{"formula": "Li2ZnSi (P63/mmc)", "source": "measured", "unit cell": "a = 4.25 Å, c = 8.22 Å"}
{"formula": "AgCu3V4O12 (Im-3, powder, 300 K)", "source": "measured", "unit cell": "a = 7.28 Å"}
{"formula": "La2GaRh2 (Cmce, 295 K)", "source": "measured", "unit cell": "a = 5.93 Å, b = 9.84 Å, c = 7.5 Å"}
{"formula": "Ti1.05Cr1.95 (Fd-3m)", "source": "measured", "unit cell": "a = 6.94 Å"}
{"formula": "SiH20C6N4 (P-1, 153 K)", "source": "measured", "unit cell": "8.8 Å³ per atom"}
{"formula": "CrMnGaC (P63/mmc, film, 33.5 nm)", "source": "measured", "unit cell": "a = 2.9 Å, c = 12.6 Å"}
{"formula": "La1.2Sr2.7RuO7.31 (R-3m, powder, trigonal n=2 hexagonal perovskite-related, 300 K)", "source": "measured", "unit cell": "a = 5.75 Å"}
{"formula": "TlMoF6 (R-3, powder)", "source": "measured", "unit cell": "a = 7.63 Å"}
{"formula": "NH4F (P63mc, hexagonal, ice Ih-type, 300 K)", "source": "measured", "unit cell": "c = 7.17 Å"}
{"formula": "Sm2Mo2Se2O13H2F2 (Pmn21, orthorhombic polar Pmn21, 293 K)", "source": "measured", "unit cell": "a = 7.08 Å, b = 9.16 Å, c = 9.03 Å"}
{"formula": "Rb2FeH2C5N6O2 (C2/c)", "source": "measured", "unit cell": "16.9 Å³ per atom"}
{"formula": "LaBr2 (P63/mmc)", "source": "measured", "unit cell": "a = 4.1 Å, c = 13.9 Å"}